Values from experiment

Q: What unit cell has been measured for HgH8C6Br2N2 (P-1, 100 K)?
A: 12.79 Å³ per atom.

Task: give the experimental result for Sm2SeO2 (P-3m1).
Answer: unit cell a = 3.916 Å, c = 6.912 Å, 18.36 Å³ per atom

Task: give the experimental result for H4C3N2O (P212121, 173 K).
Answer: unit cell a = 5.102 Å, b = 8.292 Å, c = 9.306 Å, 9.84 Å³ per atom

Task: give the experimental result for C5H7MgO7 (P-1, 295 K).
Answer: unit cell 9.00 Å³ per atom